With a band gap of 3.8 eV, C8H6Cl2N2 is a wide-gap material.

CaZn2N2 possesses a band gap of 1.9 eV.